Measured properties

Experiment gives LuPtGe (Pnma) a unit cell of a = 6.831 Å, b = 4.292 Å, c = 7.503 Å.
Experiment gives ZrSiS (P4/nmm) a unit cell of a = 3.544 Å, c = 8.055 Å, 16.86 Å³ per atom.